Band gap
- Pd₂HfIn: 0 eV
- NiHf₂: 0 eV
- BaHfN₂: 2.17 eV
- RbHfCuSe₃: 1.2 eV
- NaHfCuS₃: 1.5 eV
- HfS0.51Se1.49: 1.35 eV